| Material | E_g (eV) |
|---|---|
| CoBi | 0 |
| YCo3B2 | 0 |
| Co2MnGe | 0 |
| Co(IO3)2 | 3.7 |
| CoP2 | 0.34 |
| Co2Si | 0 |